| formula | magnetic order, measured |
|---|---|
| CeAl4Ni (Cmcm, down to 0.1 K, by electrical resistivity, on a single crystal) | none |
| Sr2NiMoO6 (I4/m, of the Ni moments, k = (1/2, 0, 1/2), by neutron diffraction, on a powder, at low temperature, for Ni) | antiferromagnetic |